K6Sb12O18(SbS3)2 possesses a gap of 2.25 eV. With a gap of about 2.2 eV, CsCuS6 is a semiconductor. KZrCuS3 possesses a gap of around 1.4 eV. It takes about 2.24 eV to lift an electron across the gap of Cu0.675Ga0.62Ge0.365S2. The gap of TlMo6S8 is 0 eV, as it is metallic. Li4SnS4's gap is about 3.54 eV.